MnSe exhibits an energy gap of 2.5 eV.

The accepted value for the energy gap of TaAgSe2O7 is 3.55 eV.

PbSeO4 has an energy gap of 4.3 eV.

Ga2Se0.6Te2.4 exhibits an energy gap of approximately 1.2 eV.

YSeBO2 is characterized by an energy gap of 3.45 eV.

BaGa2GeSe6 exhibits an energy gap of 2.22 eV.